With a band gap of around 2.31 eV, lithium gallium telluride (LiGaTe2) is a semiconductor.

The band gap in Bi2Te1.584S1.416 amounts to 0.2 eV.

Eg(GaTe0.6Se0.4) = 1.78 eV.

Consider PbGd2Te4, which has a band gap of about 0.46 eV.